Laboratory data

## K2SiF6 (Fm-3m, powder, exciton peak in synchrotron VUV luminescence excitation spectrum, 7.3 K)
Lab-measured results
optical gap: 9.6 eV

## Ba2CaWO6 (I4/m, at room temperature, from the onset of optical absorption)
Lab-measured results
optical gap: 3.6 eV

## Mo0.1W0.9S2 (P-6m2, 1 layer, reflectance contrast, 300 K)
Lab-measured results
optical gap: 1.94 eV

## CdO (Fm-3m, film, optical absorption)
Lab-measured results
optical gap: 2.36 eV

## In2O3 (Ia-3, film, UV-visible transmission)
Lab-measured results
optical gap: 3.68 eV

## PbTe0.996I0.004 (Fm-3m, diffuse reflectance (DRIFTS), 295 K)
Lab-measured results
optical gap: 0.35 eV

## Sn0.911Mg0.089O2 (P42/mnm, diffuse reflectance)
Lab-measured results
optical gap: 3.82 eV

## Zn0.9899Sc0.0101O (P63mc, film, transmission)
Lab-measured results
optical gap: 3.45 eV

## SnO2 (P42/mnm, nanostructure, Tauc plot of the absorption of a dispersion in water)
Lab-measured results
optical gap: 3.78 eV

## Mo0.1W0.9S2 (R3m, nanostructure, 1 layer, reflectance contrast, 295 K)
Lab-measured results
optical gap: 1.94 eV

## Ba5(BO3)3F (Pnma, orthorhombic, Sr5(BO3)3F type, optical absorption, 80 K)
Lab-measured results
optical gap: 5.42 eV

## Sn0.96In0.04Te (Fm-3m, rocksalt, FTIR transmission, 300 K)
Lab-measured results
optical gap: 0.93 eV